The bandgap of MgAgSb is approximately 0.16 eV.

The conduction band of AgCl lies 3.2 eV above its valence band.

The valence and conduction bands of Ag2SeO3 are separated by 3.72 eV.

The bandgap of AgCrSe2 is 0.5 eV.

The accepted value for the bandgap of Ag2ZnGeS4 is approximately 2.5 eV.

AgIn2 is a metallic conductor, and has no bandgap.